Band gap
- KEuGeS₄: 1.71 eV
- K₃Li₂Nb₅O₁₅: 3.2 eV
- KYGeS₄: 3.15 eV
- KBiS₂ (alloy): 1.23 eV